Pd2HfAl
Energy gap: 0 eV

BaHf0.331Zr0.669S3
Energy gap: 1.88 eV

Hf2Ge
Energy gap: 0 eV

Hf2Se3S
Energy gap: 1.35 eV